Au2Bi
Band gap: 0 eV

RuBi3
Band gap: 0 eV

Bi2Sn2O7
Band gap: 2.75 eV

BiGdO3
Band gap: 2.25 eV